Ba2SrSc2Cu2S2O5 is a wide-gap material. Its band gap is 3.12 eV.

Take the band gap of BaZr0.84Fe0.16O3 to be 3.0 eV.